CdAl2S4
Band gap: 4.2 eV

Cd2GeO4
Band gap: 3.15 eV

Cd2GaAgS4
Band gap: 2.28 eV

CdCr2Se4
Band gap: 1.3 eV